Experimental results

composition & method & unit cell \\
\hline
Nb5P4Pd4 (I4/m, 295 K) & experiment & a = 10.306 Å, c = 3.637 Å, 14.86 Å³ per atom \\